Al₄SiC₄ (E_g = 2.5 eV) is a semiconductor. Al₂Ru is a narrow-gap material. Its gap is about 0.3 eV.